| Material | Band gap (eV) |
|---|---|
| barium nickel tungstate (Ba₂NiWO₆) | 3.2 |
| Ba₃Ta₂Se₉ | 1.6 |
| Ba₃Zr₂S₇ | 1.28 |
| BaSrZnWO₆ | 3.5 |